Reported measurements

- Cs4SiTe4 (P-43n, 293 K): unit cell (experimental) a = 15.081 Å, 47.64 Å³ per atom
- PrCoGe3 (I4mm, 300 K): unit cell (experimental) c = 9.829 Å
- Sr10P6SO24 (P-3): unit cell (experimental) a = 9.808 Å, c = 7.209 Å, 14.65 Å³ per atom
- C7H12O4 (P-1, 243 K): unit cell (experimental) 8.74 Å³ per atom
- SrCl2 (Fm-3m, 295 K): unit cell (experimental) a = 6.974 Å
- CaAl2H12C2O14 (P-1): unit cell (experimental) 8.67 Å³ per atom
- Zn0.94Al0.06O (P63mc): unit cell (experimental) a = 3.246 Å, c = 5.197 Å
- C14H10Cl10O2Ti2 (P-1, 123 K): unit cell (experimental) a = 8.171 Å, b = 8.851 Å, c = 9.566 Å
- MnWO4 (P2/c, powder, 300 K): unit cell (experimental) a = 4.83 Å, b = 5.76 Å, c = 4.998 Å
- Ce0.8Nd0.2O1.9 (Fm-3m, 293 K): unit cell (experimental) a = 5.45 Å
- La4PdO7 (C2/m): unit cell (experimental) a = 13.469 Å, b = 4.026 Å, c = 9.448 Å
- AgH8C3NCl2 (P21/c, 293 K): unit cell (experimental) 11.20 Å³ per atom
- PH8CSN3O4 (C2/c, 293 K): unit cell (experimental) 9.82 Å³ per atom
- C7H13ClN2O5 (P21/c, 293 K): unit cell (experimental) a = 6.673 Å
- Tm2Ni12P7 (P-6): unit cell (experimental) a = 9.058 Å, c = 3.664 Å
- TlSbF6 (R-3, powder): unit cell (experimental) a = 7.67 Å